Measured properties

- Ni0.988Ge0.996Al0.016 (Pnma): unit cell (experimental) a = 5.385 Å, b = 3.441 Å, c = 5.811 Å